WSCl4 (P-1) | measured | unit cell a = 6.09 Å
Ce2NiB10 (Pbam, powder) | measured | unit cell a = 5.65 Å, b = 11.26 Å, c = 4.2 Å
SrNaBi2Nb3O12 (Aea2, powder, orthorhombic three-layer Aurivillius, B2cb setting, 300 K) | measured | unit cell a = 5.51 Å, b = 5.51 Å, c = 32.91 Å
C5H8Li2NO5 (P-1, 295 K) | measured | unit cell 9.0 Å³ per atom
Yb5Au4 (Pnma) | measured | unit cell a = 7.75 Å, b = 15.03 Å, c = 7.88 Å, 25.5 Å³ per atom
UAu2 (P6/mmm) | measured | unit cell a = 4.76 Å, c = 3.11 Å, 20.3 Å³ per atom
Ca3.38Ho0.62Bi3 (I-43d, cubic anti-Th3P4, 200 K) | measured | unit cell a = 9.56 Å
C3H9ON6I (P-1, 293 K) | measured | unit cell 11.0 Å³ per atom
MnGePd (P-62m) | measured | unit cell a = 6.65 Å
Li4TaN3 (Ibca) | measured | unit cell a = 4.92 Å, b = 9.73 Å, c = 14.14 Å, 10.6 Å³ per atom
C11H6Cl2FN (P-1, 296 K) | measured | unit cell 12.1 Å³ per atom
MnH18C6N2Cl4 (P21/c, 295 K) | measured | unit cell 11.2 Å³ per atom